When NaAlSi3O8 (P-1, 300 K) is measured, the thermal conductivity is 2.349 W/(m K).
Researchers measured LiInS2 (Pna21, along a, 300 K) and found that its thermal conductivity is 6 W/(m K).
When Lu2Si2O7 (C2/m, polycrystal, 295 K) is measured, the thermal conductivity is 8.7 W/(m K).
Researchers measured PbSnSeTe (Fm-3m, subtracted, 295 K) and found that its thermal conductivity is 0.55 W/(m K).
Researchers measured Ba(BO2)2 (R3c, in the basal plane, 300 K) and found that its thermal conductivity is 1.24 W/(m K).
Researchers measured Ca4ErB3O10 (Cm, along b, 295 K) and found that its thermal conductivity is 2.54 W/(m K).
Researchers measured LiY0.98Er0.02F4 (I41/a, in the basal plane, 300 K) and found that its thermal conductivity is 6 W/(m K).
When Hf3Mn(CuS4)2 (Fd-3m, 298 K) is measured, the thermal conductivity is 1.15 W/(m K).
When Cu0.01Bi2TeSe2 (R-3m, subtracted, 295 K) is measured, the thermal conductivity is 0.47 W/(m K).
Researchers measured AgSbS2 (Fm-3m, 300 K) and found that its thermal conductivity is 0.4 W/(m K).
Researchers measured ZnSnP2 (I-42d, polycrystal, 300 K) and found that its thermal conductivity is 4.2 W/(m K).
Researchers measured Pb0.4Sn0.6Te0.7Se0.3 (Fm-3m, subtracted, 295 K) and found that its thermal conductivity is 0.62 W/(m K).
When Pt0.99Ir0.01Sb2 (Pa-3, subtracted, 300 K) is measured, the thermal conductivity is 7.5 W/(m K).
When Bi2Se3 (R-3m, in the basal plane, subtracted, 300 K) is measured, the thermal conductivity is 1.74 W/(m K).
When LiH (Fm-3m, 300 K) is measured, the thermal conductivity is 15 W/(m K).
Researchers measured TlInTe2 (I4/mcm, 295 K) and found that its thermal conductivity is 0.5 W/(m K).
When CsPbBr3 (Pnma, 310 K) is measured, the thermal conductivity is 0.514 W/(m K).
When SmPO4 (P21/c, polycrystal, 323 K) is measured, the thermal conductivity is 3.9 W/(m K).
Researchers measured LiNbO3 (R3c, 295 K) and found that its thermal conductivity is 4.434 W/(m K).
Researchers measured CaF2 (Fm-3m, 295 K) and found that its thermal conductivity is 9.2 W/(m K).
When Ca0.96Mg0.04CO3 (R-3c, 300 K) is measured, the thermal conductivity is 3.24 W/(m K).
Researchers measured Cd0.33Mn0.67Te (F-43m, 295 K) and found that its thermal conductivity is 1.705 W/(m K).
When Tl3VSe4 (I-43m, 300 K) is measured, the thermal conductivity is 0.3 W/(m K).
When KI (Fm-3m, 300 K) is measured, the thermal conductivity is 2.6 W/(m K).
When SiO2 (P3121, in the basal plane, 295 K) is measured, the thermal conductivity is 6.4 W/(m K).
Researchers measured Hf3Ni3Sb4 (I-43d, polycrystal, 295 K) and found that its thermal conductivity is 2.7 W/(m K).
Researchers measured Sr3Ir2O7 (Ccce, polycrystal, 295 K) and found that its thermal conductivity is 3 W/(m K).
Researchers measured Bi2TeI (R-3m, in the basal plane, subtracted, 295 K) and found that its thermal conductivity is 0.8 W/(m K).
Researchers measured Ca0.4Sr0.5Ba0.1F2 (Fm-3m, 300 K) and found that its thermal conductivity is 2.47 W/(m K).
When Sc2Si2O7 (C2/m, polycrystal, 295 K) is measured, the thermal conductivity is 9.3 W/(m K).
Researchers measured Ca3SnO (Pm-3m, polycrystal, 290 K) and found that its thermal conductivity is 1.7 W/(m K).
When Cd0.5Zn0.5Te (F-43m, 295 K) is measured, the thermal conductivity is 2.473 W/(m K).